composition & method & melting point [K] \\
\hline
CuInSe2 (F-43m, polycrystal) & experiment & 1269 \\
GeBr4 (Pa-3) & experiment & 299.2 \\
Sb2Te3 (R-3m) & experiment & 893 \\
Ga2Te3 (F-43m) & experiment & 1065 \\
KCdCl3 (Pnma) & experiment & 701 \\
Ag3AsS3 (R3c) & experiment & 753 \\
CsSnI3 (Pm-3m) & experiment & 724 \\
C6H8O2 (C2/c) & experiment & 407 \\
C4H2N4S4 (C2/c) & experiment & 384 \\
TmAu (Pm-3m) & experiment & 1993 \\
SnBr2 (Pnma) & experiment & 505.1 \\
GeS (Pnma) & experiment & 931.1 \\